| formula | value [GPa/GPa], lab-measured |
|---|---|
| Zr (P63/mmc): Pressure derivative of the bulk modulus, dB/dP, of hcp (alpha) Zr under hydrostatic compression (2.6 ± 0.8; positive means stiffening), from a Birch-Murnaghan fit that gave a zero-pressure bulk modulus of 86.5 GPa | 2.6 |
| SnO2 (P42/mnm): Hydrostatic pressure derivative of the shear modulus (C11-C12)/2 at zero pressure, from data up to 14.6 GPa (negative: softens under compression) | -0.63 |
| Mg2SiO4 (Pnma): Slope dKs/dP of forsterite's adiabatic bulk modulus (128.8 GPa at zero pressure) with hydrostatic pressure, linear fit to 16 GPa at room temperature; positive means stiffening | 4.2 |